The accepted value for the bandgap of BYNO (Ba2YNbO6) is about 3.8 eV. What is the bandgap of YPd3? It has none, as it is a metal. Yttrium is metallic, so its bandgap is 0 eV. The conduction band of Ba2YInSe5 lies about 2.31 eV above its valence band.